The band gap in Rb2Hg6S7 amounts to about 1.55 eV. How wide is the band gap in RbBr? It's 7.4 eV. The band gap in RbIO3 amounts to approximately 4.0 eV. RbSc(SeO3)2 is a wide-gap material whose band gap is around 4.9 eV. Rb2SnBr5.5I0.5 has a 2.29 eV band gap. RbAgSe4 is a semiconductor with a band gap of around 1.58 eV. RbF has a 10.3 eV band gap. Take the band gap of RbTb2CuSe4 to be 1.62 eV. The band gap of Sr0.5Rb0.5BiO3 is 0 eV, as it is metallic. The valence and conduction bands of RbCuZrSe3 are separated by about 0.95 eV.